Measured properties

As measured, Mg3Mn3B2O10 (P21/m) is found to have a unit cell of 9.76 Å³ per atom.
As measured, ReO2 (Pbcn, powder, orthorhombic alpha-PbO2-type, 150 K) is found to have a unit cell of a = 4.807 Å, b = 5.64 Å, c = 4.596 Å.
C12H10ClO (P-1, 293 K) was studied experimentally, and its unit cell equals 10.53 Å³ per atom.
As measured, GdAl2Ge2 (P-3m1, polycrystal) is found to have a unit cell of a = 4.242 Å, c = 6.699 Å.
EuCd2Sb2 (P-3m1, trigonal layered, CaAl2Si2 type, 300 K) was studied experimentally, and its unit cell equals a = 4.703 Å, c = 7.727 Å.
MnSiN2 (Pna21) was studied experimentally, and its unit cell equals a = 5.248 Å, b = 6.511 Å, c = 5.07 Å, 10.83 Å³ per atom.
Mg10Si3H4O18 (Pnn2) was studied experimentally, and its unit cell equals a = 5.109 Å, b = 14.024 Å, c = 8.733 Å, 8.94 Å³ per atom.
As measured, AgC5O4N2H5 (C2/c, 296 K) is found to have a unit cell of 10.71 Å³ per atom.
Hf5Sn3 (P63/mcm) was studied experimentally, and its unit cell equals a = 8.376 Å, c = 5.737 Å, 21.79 Å³ per atom.
As measured, NaMnV0.1Ge1.9O6 (C2/c, 293 K) is found to have a unit cell of a = 9.961 Å, b = 8.863 Å, c = 5.56 Å.
As measured, HgCu2SnS4 (I-42m) is found to have a unit cell of a = 5.57 Å.
BH7C2N4OF4 (P21/c, 120 K) was studied experimentally, and its unit cell equals 9.11 Å³ per atom.
C12H25Cl3CuN4 (R3, 293 K) was studied experimentally, and its unit cell equals a = 10.681 Å, c = 12.056 Å, 8.82 Å³ per atom.
Cd0.9352Bi0.0682Se0.9966 (P63mc, film) was studied experimentally, and its unit cell equals a = 4.323 Å, c = 7.08 Å.
Na3B5Pt9 (Cmcm) was studied experimentally, and its unit cell equals a = 5.539 Å, b = 11.401 Å, c = 15.047 Å, 13.97 Å³ per atom.
NaOsO3 (Pnma, powder) was studied experimentally, and its unit cell equals a = 5.383 Å, b = 7.576 Å, c = 5.324 Å.